Band gap
- NiHf2: 0 eV
- HfRh3: 0 eV
- HfNi2Al: 0 eV
- Hf2Rh: 0 eV
- Hf3Ge: 0 eV
- HfOs2: 0 eV